It takes approximately 0.22 eV to lift an electron across the gap of Cd0.2945Hg0.7055Te.

The gap in mercury monoxide (HgO) amounts to 2.2 eV.